Band gap
- Ce₂S₃: 2.0 eV
- CeSF: 2.08 eV
- ZnCe₆Si₂S₁₄: 1.8 eV
- CeYbS₃: 1.3 eV